The band-gap energy is 6.2 eV for potassium iodide (KI), 2.05 eV for Cs3Bi2I6Br3, 3.1 eV for Cs2NaScI6, 1.11 eV for Ag3SI (β), 0 eV for lanthanum diiodide (LaI2), 2.45 eV for AgBr0.75I0.25, 2.4 eV for Pb0.9Cd0.1I2, 2.92 eV for AgH3C4IN, 1.38 eV for Cs2SnI5.28Cl0.72 and 3.3 eV for lanthanum(III) iodide.